Table 9. Band gap of some solids
Material	$E_g$ (eV)
Hg3Bi2S2Cl8	3.26
HoFeO3	2.07